Take the band gap of Sr2F2Bi0.667S2 to be 1.85 eV.

CsPbCO3F's band gap is 4.15 eV.

U3F12(H2O) exhibits a band gap of 3.8 eV.

LaFS0.25Se0.75 possesses a band gap of around 2.28 eV.

Consider Zn2NF, which has a band gap of 2.8 eV.

The valence and conduction bands of Cd2NF are separated by around 2.48 eV.